BTa2 has a bandgap of 0 eV. It is a metal. NbRuB is metallic, so its bandgap is 0 eV. AuTl2 is a metallic conductor, and has no bandgap. EuAuIn is a metal (Eg = 0 eV). AuIn5Te8 is known to have a bandgap of 0.77 eV. For CuAuSe4, Eg = 0.52 eV. The bandgap of Ag3AuSe2 is about 0.9 eV. AuGa is a metallic conductor, and has no bandgap. Take the bandgap of Ag3AuTe2 to be approximately 0.58 eV. AuAl is metallic, so its bandgap is 0 eV.